Zn0.13Cd0.87Te (F-43m, film) by measurement -> unit cell a = 6.441 Å
CdO (Fm-3m, film) by measurement -> unit cell a = 4.684 Å